ScNb(PbO3)2 has a wider band gap (3.2 eV) than ZnSc2S4 (2.1 eV). K3Sb (α) has a 1.1 eV band gap. Mg3Sb1.5Bi0.5 is characterized by a band gap of around 0.28 eV. E_g(chromium antimony trisulfide (CrSbS3)) = 0.9 eV. The accepted value for the band gap of antimony sulfide bromide is 2.22 eV.